Experiment gives CeIr2B2 (Fddd, in the ferromagnetic state, from 0.4 to 4.5 K, from the specific heat, on a polycrystal) a Sommerfeld coefficient of 73 mJ/(mol K²).

Experiments find that Na(FeSb3)4 (Im-3, below 14 K, from the heat capacity, on a polycrystal) has a Sommerfeld coefficient of 145 mJ/(mol K²).

Experiment gives SrRuO3 (Pnma, from 1 to 7 K, by relaxation calorimetry, on a polycrystal) a Sommerfeld coefficient of 30 mJ/(mol K²).

Experiment gives Zr2Ru3Si4 (C2/c, with about 10% of impurities by volume, from 6 to 10 K, from the heat capacity, on a polycrystal) a Sommerfeld coefficient of 13.1 mJ/(mol K²).

Experiment gives GePdYb (Imm2, in the ferromagnetic state) a Sommerfeld coefficient of 150 mJ/(mol K²).

Experiments find that CeIrSi3 (I4mm) has a Sommerfeld coefficient of 120 mJ/(mol K²).

Experiment gives FeS (P4/nmm, at a low temperature, from the heat capacity, on a single crystal) a Sommerfeld coefficient of 5.1 mJ/(mol K²).

Experiment gives BaPd2As2 (I4/mmm, by heat capacity, on single crystals) a Sommerfeld coefficient of 6.1 mJ/(mol K²).

Experiments find that Al2Mo3C (P4132, above 5.5 K, by relaxation calorimetry, on a polycrystal) has a Sommerfeld coefficient of 18.65 mJ/(mol K²).

Experiments find that Sr (Fm-3m, from the heat capacity) has a Sommerfeld coefficient of 3.6 mJ/(mol K²).

Experiment gives Ta (Im-3m) a Sommerfeld coefficient of 5.87 mJ/(mol K²).

Experiment gives OsB2 (Pmmn, below 10 K, by heat capacity, on a single crystal) a Sommerfeld coefficient of 1.95 mJ/(mol K²).